| Material | Forbidden gap (eV) |
|---|---|
| Gd₄Sb₃ | 0 |
| CrSbSe₃ | 0.7 |
| Mg₃Sb₂ | 0.82 |
| Cs₃Sb | 1.6 |
| Pb₉Sb₈S₂₁ | 1.5 |
| Cs3(Sb0.43Bi0.57)2Br9 | 2.11 |
| KHgSbSe₃ | 1.85 |
| ZnSnSb₂ | 0.4 |
| U₃Sb₄Rh₃ | 0 |
| Sr(ZnSb)₂ | 0.27 |